The energy gap of Li₂Ga₂GeS₆ is 3.51 eV. It takes 2.59 eV to lift an electron across the energy gap of germanium(II) iodide (GeI₂).